The bandgap is 0 eV for V₃Al, 3.75 eV for strontium orthovanadate (Sr₃V₂O₈), 1.17 eV for Cu₃O₄V, 0 eV for VRe₃, 2.62 eV for TbV₂BiO₈, 3.79 eV for ytterbium orthovanadate, 0 eV for PrV₂Al₂₀, 3.8 eV for Rb₂LiVO₄, 0.12 eV for hexavanadium tridecaoxide (V₆O₁₃) and 3.09 eV for barium pyrovanadate.